Reported measurements

| composition | value [x 10^-4], measured |
|---|---|
| GaAs (F-43m, film): Relative increase of the strain-free lattice constant over pure GaAs, (a_alloy - a_GaAs)/a_GaAs, with 54% of the Ga replaced by Al (positive means expansion) | 8.47 |
| GaAs (F-43m, powder): Relative increase of the lattice constant over pure GaAs, (a_AlAs - a_GaAs)/a_GaAs, with all of the Ga replaced by Al (positive means expansion) | 14.8 |